CsCdDySe₃ (E_g = 2.57 eV) is a semiconductor. Another example is Li₂BaSnSe₄, with a gap of around 2.18 eV. KHgSbSe₃ has a 1.85 eV gap. GaSe0.32Te0.68 is known to have a gap of about 1.77 eV. Pb0.91Ge0.09Se is characterized by a gap of 0.28 eV. E_g(HfS0.51Se1.49) = 1.35 eV.